Laboratory data

| compound | unit cell, experimental |
|---|---|
| Pu5Ru3 (I4/mcm) | a = 10.745 Å, c = 5.719 Å, 20.63 Å³ per atom |
| Li6Zr2O7 (C2/c) | 10.46 Å³ per atom |
| Ge5F12 (P21/c) | 15.12 Å³ per atom |
| Na3HoCl6 (P21/c, 293 K) | b = 7.274 Å |
| CdSiAs2 (I-42d) | a = 5.885 Å, c = 10.881 Å |
| C20H19NO4S (P1, 153 K) | 9.92 Å³ per atom |
| NaClO3 (P21/c) | 14.67 Å³ per atom |
| TlClO4 (F-43m) | a = 7.61 Å, 18.36 Å³ per atom |